With a band gap of about 3.4 eV, GeS2 is a wide-gap material. What is the band gap of BaGe2? It is 1.0 eV. For Rb4GeP4S12, the band gap is 3.0 eV. Cr3Ge is metallic, so its band gap is 0 eV. The band gap of URh2Ge2 is 0 eV, as it is metallic. ZnGa2GeN4 is characterized by a band gap of 3.02 eV.